The conduction band of cesium cadmium trichloride lies about 4.75 eV above its valence band.

It takes approximately 2.83 eV to lift an electron across the band gap of Cs3Sb0.96Bi1.04Cl9.

Cs2SnP2Se6 has a 2.06 eV band gap.

Take the band gap of CsAgPSe3 to be around 2.55 eV.

What is the band gap of Cs2SnCl2.57Br3.43? It is about 3.51 eV.

What is the band gap of Cs2SnCl5.77Br0.23? It is approximately 4.63 eV.

Cs3Bi2Br4.44I4.56 is known to have a band gap of 2.13 eV.

The accepted value for the band gap of Cs2Sb2Sn3S10 is about 2.34 eV.

Cs2HgGe3S8 exhibits a band gap of 3.27 eV.

CsHgSbSe3 has a band gap of about 1.65 eV.